DyVO4 is a wide-gap material. Its band gap is 3.72 eV. The accepted value for the band gap of HoVO4 is 3.79 eV.